Table 5. Bandgap of some solids
Material	Eg (eV)
chromium antimony trisulfide	0.9
Ni3Bi2S2	0
osmium(IV) sulfide (OsS2)	2.0
Tl6SI4	2.04
YTOS	1.9
Cu2MnGeS4	2.21
Ag2ZnSiS4	3.28
cerium fluorosulfide	2.08
Zn0.05Cd0.95S	2.48
zinc disulfide (ZnS2)	2.7